The accepted value for the band gap of SnC2(SN)2 is 3.37 eV. It takes 2.38 eV to lift an electron across the band gap of Ce4Si3S12. SnS1.4Se0.6's band gap is 1.65 eV. For CoPS, Eg = 0.4 eV.